The forbidden gap is 5.0 eV for ytterbium orthoaluminate (YbAlO₃), 4.9 eV for ytterbium(III) oxide (Yb₂O₃), 1.35 eV for ytterbium manganite and 2.61 eV for CsYbZnS₃.